compound, source, unit cell
"H5C5SNO3 (P21/c, 298 K)", experimental, 10.26 Å³ per atom
"SrC6 (P63/mmc, polycrystal)", experimental, a = 4.308 Å
HoInPd2 (Fm-3m), experimental, a = 6.685 Å
"Rb2Zn3GeAs4 (I4/mmm, 173 K)", experimental, "a = 4.116 Å, c = 14.662 Å"
"C9H7N7 (Pc, 153 K)", experimental, 9.86 Å³ per atom
BaAs3 (C2/m), experimental, a = 10.162 Å
"Ho2Cr2C3 (C2/m, 293 K)", experimental, "a = 10.47 Å, b = 3.365 Å, c = 5.54 Å"
SrP2H4O6 (P-1), experimental, 11.73 Å³ per atom
"Li6SiO4Cl2 (Pna21, powder, orthorhombic ordered hexagonal-argyrodite derivative (RT), Pna2_1 setting, 300 K)", experimental, b = 6.077 Å
"GaH8CN (C2/c, 150 K)", experimental, 10.07 Å³ per atom
"NdRhIn5 (P4/mmm, tetragonal HoCoGa5 type, 300 K)", experimental, "a = 4.63 Å, c = 7.502 Å"
"CrN (Fm-3m, film)", experimental, a = 4.171 Å
K3Ta2NbO9 (Pm-3m), experimental, a = 3.993 Å
"SrV6O11 (P63mc, 295 K)", experimental, "a = 5.77 Å, c = 13.078 Å, 10.48 Å³ per atom"
"Mo6Ga31 (P21/c, powder, monoclinic)", experimental, "a = 9.37 Å, b = 16.18 Å, c = 16.48 Å"
BaMgC2O6 (R-3m), experimental, "a = 5.022 Å, c = 16.77 Å, 12.21 Å³ per atom"
"C9H5ClNO2 (P21/c, 300 K)", experimental, 10.73 Å³ per atom
MgAu3 (Amm2), experimental, "a = 23.59 Å, b = 5.74 Å, c = 19.83 Å, 16.78 Å³ per atom"
EuPO4 (P21/c), experimental, b = 6.862 Å
Ba3ReO5Cl2 (Cmcm), experimental, "a = 5.794 Å, b = 13.951 Å, c = 11.441 Å"
Na2GeTeO6 (R-3), experimental, "a = 5.101 Å, c = 15.959 Å"
"RbCuUS3 (Cmcm, 153 K)", experimental, b = 14.399 Å
VTeO4 (P21/c), experimental, "a = 5.099 Å, b = 4.934 Å, c = 12.672 Å"
"GdRhIn5 (P4/mmm, tetragonal, 300 K)", experimental, "a = 4.607 Å, c = 7.448 Å"
"La3Ti5Al15O37 (Cc, 293 K)", experimental, 9.93 Å³ per atom
K2Mg2Be3F12 (P213), experimental, "a = 9.875 Å, 12.67 Å³ per atom"
"CrO2F2 (P21/c, 153 K)", experimental, "a = 5.655 Å, b = 4.853 Å, c = 9.116 Å"
"C4H10PONCl2 (P21/c, 173 K)", experimental, 11.45 Å³ per atom
KAsO2 (Pbcm), experimental, "a = 7.151 Å, b = 7.48 Å, c = 5.392 Å"
"HfTe2 (P-3m1, monolayer, 1T)", experimental, a = 3.96 Å
"Gd3Ag4Sn4 (Immm, powder)", experimental, "a = 4.565 Å, b = 7.309 Å, c = 15.223 Å"
"Co9Se8 (Fm-3m, nanostructure)", experimental, a = 10.43 Å